Some typical values of the band-gap energy are 1.8 eV for GdFe₂BiO₆, 2.55 eV for Gd₂S₃, 2.24 eV for Ba₂GdInSe₅, 2.6 eV for CsCdGdSe₃, 1.46 eV for Gd₄O₄Se₃, 3.21 eV for GdCrO₃, 5.95 eV for Gd₂SiO₅, 3.7 eV for CsGdZnS₃, 0 eV for GdRh₂Si₂ and 3.6 eV for Gd₂SeO₂.